Table 3. Energy gap of some solids
Material	$E_g$ (eV)
Cs2LiYCl6	7.5
Cs3Sb	1.6